Ca4Bi6O13
Bandgap: 2.82 eV

Na2Ca2(CO3)3
Bandgap: 6.05 eV